{"formula": "SrFeO3 (Pm-3m, powder): Approximate solubility limit of Cu on the Fe site of perovskite SrFe1-xCuxO3-δ fired at 1300 °C: the largest fraction x of Fe replaced by Cu before Cu-rich side phases appear (seen from x = 0.20)", "source": "experimental", "value [Cu fraction of the Fe sites]": 0.15}